Ba0.999Eu0.001ClI (E_g = 6.26 eV) is an insulator. Sc(IO3)3 is known to have an energy gap of 4.52 eV. The valence and conduction bands of IrI3 are separated by 1.49 eV. BiOBr0.375I0.625 possesses an energy gap of approximately 1.76 eV.